Measured properties

Q: What unit cell has been measured for Tl2Sn2S5 (C2/c)?
A: 25.97 Å³ per atom.

Q: What unit cell has been measured for Sr3.00N0.97O0.050Bi1.060 (Pm-3m)?
A: a = 5.207 Å.

Task: give the experimental result for Os3Pt7 (Fm-3m).
Answer: unit cell a = 3.898 Å

Task: give the experimental result for H2C3SN (P212121, 293 K).
Answer: unit cell a = 5.77 Å, b = 5.923 Å, c = 21.056 Å, 12.85 Å³ per atom

Task: give the experimental result for AgInS2 (I-42d).
Answer: unit cell a = 5.876 Å, c = 11.201 Å

Q: What unit cell has been measured for Ca2Al2SiO7 (P-421m)?
A: a = 7.69 Å, c = 5.1 Å, 12.57 Å³ per atom.

Q: What unit cell has been measured for Mn5O8 (C2/m, powder, 9 K)?
A: c = 4.859 Å.

Q: What unit cell has been measured for C7H7ClCoN2O4 (C2/c, 295 K)?
A: 10.48 Å³ per atom.

Q: What unit cell has been measured for Dy4Ga12Fe (Im-3m, 298 K)?
A: a = 8.535 Å, 18.29 Å³ per atom.

Task: give the experimental result for Ru0.189Pt0.811 (Fm-3m).
Answer: unit cell a = 3.9 Å

Q: What unit cell has been measured for CsCd4As3 (P4/mmm, 200 K)?
A: a = 4.499 Å, c = 10.787 Å, 27.29 Å³ per atom.

Q: What unit cell has been measured for AsH18N3O7 (P21/c)?
A: 8.51 Å³ per atom.

Task: give the experimental result for Y0.992La0.008As0.994P0.006O4 (I41/a).
Answer: unit cell a = 4.985 Å, c = 11.166 Å

Q: What unit cell has been measured for C20H16 (P-1, 143 K)?
A: a = 7.632 Å, b = 7.818 Å, c = 12.445 Å.

Task: give the experimental result for LiBeBO3 (P-1, 293 K).
Answer: unit cell a = 4.626 Å, b = 4.686 Å, c = 5.894 Å

Task: give the experimental result for Rb2Na4Co2O5 (P42/mnm).
Answer: unit cell a = 6.476 Å, c = 10.211 Å

Q: What unit cell has been measured for Ge2Sb2Te5 (Fm-3m)?
A: a = 6.02 Å.

Q: What unit cell has been measured for Sr3Pr2B4O12 (Pna21)?
A: a = 7.37 Å, b = 8.81 Å, c = 16.45 Å, 12.72 Å³ per atom.

Q: What unit cell has been measured for BaCdGaF7 (C2/c, 293 K)?
A: 13.90 Å³ per atom.

Task: give the experimental result for GdRuPO (P4/nmm, powder).
Answer: unit cell a = 3.979 Å, c = 7.974 Å

Task: give the experimental result for H5C3NO (P212121, 200 K).
Answer: unit cell a = 7.734 Å, b = 8.27 Å, c = 10.429 Å, 8.34 Å³ per atom

Task: give the experimental result for NaTiSi2O6 (P-1, 100 K).
Answer: unit cell 10.88 Å³ per atom

Q: What unit cell has been measured for Fe0.25TiS2 (P-3m1, 2a x 2a ordered insertion compound of 1T-TiS2)?
A: c = 5.708 Å.

Task: give the experimental result for PrSnPt (Pnma, powder).
Answer: unit cell a = 7.428 Å, b = 4.618 Å, c = 8.023 Å

Q: What unit cell has been measured for H9C3NClO (P-1, 293 K)?
A: 9.00 Å³ per atom.

Q: What unit cell has been measured for LaPt5 (P6/mmm)?
A: a = 5.39 Å, c = 4.38 Å.

Task: give the experimental result for GeSe (P63mc, nanostructure).
Answer: unit cell c = 15.4 Å

Q: What unit cell has been measured for Sc2Pt (Pnma)?
A: a = 6.592 Å, b = 4.491 Å, c = 8.206 Å, 20.24 Å³ per atom.

Q: What unit cell has been measured for CsMnBi (P4/nmm, powder, 295 K)?
A: c = 8.994 Å.

Task: give the experimental result for LiAsF6 (R-3, powder).
Answer: unit cell a = 5.016 Å, c = 13.028 Å

Q: What unit cell has been measured for Rb3TiF7 (P4/mbm)?
A: a = 8.202 Å, c = 5.979 Å, 18.28 Å³ per atom.

Q: What unit cell has been measured for FeAs (Pnma, powder, MnP-type (B31) orthorhombic, Pnma setting, 4 K)?
A: a = 5.456 Å, c = 6.031 Å.